Values from experiment

composition, source, work function [eV]
"SrTiO3 (Pm-3m, surface, (100) face, perovskite)", experimental, 4.3
"Nb (Im-3m, film)", experimental, 4.37
"VTe2 (P-3m1, film, 1 layer, (001) face, 300 K)", experimental, 4.7
"MnPS3 (C2/m, few layer, 13 layers, (001) face, layered MPS3 structure)", experimental, 5.45
"MoS2 (P63/mmc, monolayer)", experimental, 4.45
"SrTi0.99Nb0.01O3 (Pm-3m, surface, (100) face, cubic perovskite)", experimental, 4.49
"Tm (P63/mmc, polycrystal)", experimental, 3.1
TaSi2 (P6422), experimental, 4.75
"SnO (P4/nmm, film)", experimental, 5.2
"CH(NH2)2SnBr3 (Pm-3m, film)", experimental, 4.91
"Pd (Fm-3m, film)", experimental, 5.08
"C (P63/mmc, monolayer, graphene, 300 K)", experimental, 4.31
"Ag (Fm-3m, surface, (111) face, fcc)", experimental, 4.72
"MoS2 (P63/mmc, monolayer, 2H monolayer, 300 K)", experimental, 4.56
"Na (Im-3m, film, 32.6 nm, 80 K)", experimental, 2.4
"MoS2 (P63/mmc, film, 3 layers)", experimental, 4.63
"Co3O4 (Fd-3m, film)", experimental, 5.69
"Ag (Fm-3m, film)", experimental, 4.2
"Pt (Fm-3m, surface, fcc)", experimental, 5.59
"Al (Fm-3m, surface, (110) face, fcc)", experimental, 4.06
TiSi2 (Fddd), experimental, 4.53
"Au (Fm-3m, surface, (111) face, fcc, 30 K)", experimental, 5.503
"PbTiO3 (P4mm, surface, (001) face, tetragonal perovskite)", experimental, 4.3
Y5Si3 (P63/mcm), experimental, 3.5